It takes about 2.1 eV to lift an electron across the band gap of YTaN₂O.

KTaN₂ has a band gap of 2.5 eV.